Bandgap
- GaFeO₃: 2.7 eV
- Sr₂GeGa₂S₆O: 3.15 eV
- niobium pentoxide (Nb₂O₅): 3.4 eV
- Cs₂Nb₄O₁₁: 3.7 eV
- strontium orthostannate: 4.6 eV
- Ti0.9532V0.0468O2: 3.12 eV
- ferrous niobate: 2.08 eV
- SrPd₃O₄: 0.22 eV
- yttrium aluminium borate (YAl₃(BO₃)₄): 7.5 eV
- chromium tantalate: 2.82 eV